Laboratory data

[experimental] NaCl (Fm-3m, 300 K): linear thermal expansion coefficient = 40 10⁻⁶/K
[experimental] HfSiO4 (I41/amd, polycrystal, 298 K): linear thermal expansion coefficient = 2.8 10⁻⁶/K
[experimental] CsPbI3 (Pnma, powder, delta (room-temperature polymorph), 298 to 609 K): linear thermal expansion coefficient = 39 10⁻⁶/K
[experimental] CaSiO3 (P-1, 295 to 1273 K): linear thermal expansion coefficient = 10 10⁻⁶/K
[experimental] Ti4AlN3 (P63/mmc, in the basal plane, 298 to 1370 K): linear thermal expansion coefficient = 9.6 10⁻⁶/K
[experimental] Au0.5Ag0.5 (Fm-3m, 273 to 373 K): linear thermal expansion coefficient = 16 10⁻⁶/K
[experimental] TcO2 (P21/c, powder, along c, 298 to 873 K): linear thermal expansion coefficient = 7.5 10⁻⁶/K
[experimental] CoCr2O4 (Fd-3m, 298 to 1173 K): linear thermal expansion coefficient = 7.4 10⁻⁶/K
[experimental] Co0.9Zn0.1O (Fm-3m, 298 K): linear thermal expansion coefficient = 13 10⁻⁶/K
[experimental] Ca3Al2(SiO4)3 (Ia-3d, 298 K): linear thermal expansion coefficient = 6.9 10⁻⁶/K
[experimental] SiO2 (Cc, 298 K): linear thermal expansion coefficient = 21 10⁻⁶/K
[experimental] CsPbBr3 (Pnma, 295 K): linear thermal expansion coefficient = 38 10⁻⁶/K
[experimental] CuInTe2 (I-42d, 300 K): linear thermal expansion coefficient = 9.3 10⁻⁶/K
[experimental] BaSnO3 (Pm-3m, polycrystal, 95% dense, 300 to 1773 K): linear thermal expansion coefficient = 9.3 10⁻⁶/K
[experimental] Mo0.653V0.347 (Im-3m, 293 to 1073 K): linear thermal expansion coefficient = 7.4 10⁻⁶/K
[experimental] MoPb2O5 (C2/m, powder, along b, 298 to 1073 K): linear thermal expansion coefficient = 29 10⁻⁶/K
[experimental] Al (Fm-3m, 298 K): linear thermal expansion coefficient = 23 10⁻⁶/K
[experimental] Be2PN3 (Cmc21, powder, 323 to 1173 K): linear thermal expansion coefficient = 6.5 10⁻⁶/K
[experimental] CaMg(SiO3)2 (C2/c, 297 to 1273 K): linear thermal expansion coefficient = 11 10⁻⁶/K
[experimental] Ti3SiC2 (P63/mmc, polycrystal, 298 to 1273 K): linear thermal expansion coefficient = 9.1 10⁻⁶/K
[experimental] UNiGa (P-62m, in the basal plane, 300 K): linear thermal expansion coefficient = 14 10⁻⁶/K
[experimental] BAs (F-43m, zinc blende, 300 K): linear thermal expansion coefficient = 3.6 10⁻⁶/K
[experimental] LiNbO3 (R3c, along c, 303.15 to 767.15 K): linear thermal expansion coefficient = 2.9 10⁻⁶/K
[experimental] Tm2O3 (Ia-3, polycrystal, 298 to 2653 K): linear thermal expansion coefficient = 8.7 10⁻⁶/K
[experimental] Zr2Co0.456Ni0.544 (I4/mcm, along c, 303 to 573 K): linear thermal expansion coefficient = 1.4 10⁻⁶/K
[experimental] Ni2SiO4 (Fd-3m, 296 to 973 K): linear thermal expansion coefficient = 9.7 10⁻⁶/K